Table 8. Band gap of some solids
Material	Eg (eV)
Cs₂ZnGe₃Se₈	2.31
Cu2.07Zn1.06Ge0.86Si0.10Se4	1.36
Na₂In₂GeSe₆	2.47
Pb0.94Ge0.06Se	0.28
CeTiGe	0
KLaGeS₄	3.4
iron thiogermanate (Fe₂GeS₄)	1.36
cobalt orthogermanate	3.16
zinc germanium nitride (ZnGeN₂)	3.3
Ca₃Ir₄Ge₄	0